| Compound | Gap (eV) |
|---|---|
| Zn0.9Ge0.9Ga0.2N2 | 3.05 |
| Al0.25Ga0.25In0.5P | 2.25 |
| Y3Ga5O12 | 6.6 |
| Ga2S3 | 2.84 |